Consider Ag2CO3, which has a band gap of 2.5 eV. For KHgC4, the band gap is zero. C5H6ClN3O2 is a semiconductor whose band gap is 2.87 eV. C (diamond) is an insulator. Its band gap is 5.47 eV. What is the band gap of CuNi(CN)4? It is about 2.7 eV. ScNi2B2C is a metal, with no band gap. What is the band gap of Cr7C3? It has none, as it is a metal. What is the band gap of LuB2C2? It has none, as it is a metal. The band gap of Zr2SC is 0 eV, as it is metallic. VC0.5 has a band gap of 0 eV. It is a metal.